In
Band-gap energy: 0 eV

InHg
Band-gap energy: 0 eV

UNi2In
Band-gap energy: 0 eV

Al0.66In1.34Se3
Band-gap energy: 2.2 eV